The valence and conduction bands of magnesium dibromide are separated by 8.2 eV.

Mercuric bromide (HgBr2) (E_g = 3.6 eV) is a wide-gap material.

The accepted value for the band gap of CsPbBr2.7Cl0.3 is about 2.36 eV.

The conduction band of lead bismuth oxybromide lies 2.47 eV above its valence band.